Measured properties

## Co2AlO4 (Fd-3m)
Measured results
unit cell: a = 8.09 Å

## Gd2TeO6 (P212121)
Measured results
unit cell: a = 5.325 Å, b = 9.16 Å, c = 10.046 Å, 13.61 Å³ per atom

## Re0.2Os0.8 (P63/mmc)
Measured results
unit cell: a = 2.74 Å, c = 4.33 Å

## Th2Au (I4/mcm)
Measured results
unit cell: a = 7.42 Å, c = 5.95 Å

## Pr4Co2InGe4 (C2/m, 173 K)
Measured results
unit cell: a = 15.87 Å, b = 4.325 Å, c = 7.226 Å

## LaB5BrO11 (P21/c, 100 K)
Measured results
unit cell: 14.75 Å³ per atom

## YbCuAs2 (P4/nmm, powder, ZrCuSi2 type, 20 K)
Measured results
unit cell: a = 3.841 Å, c = 9.729 Å

## CaCo1.664Ni0.206As2 (I4/mmm)
Measured results
unit cell: a = 3.993 Å, c = 10.234 Å